Some typical values of the energy gap are 2.5 eV for CsTl0.9Cl3 and 2.5 eV for Bi2YO4Cl.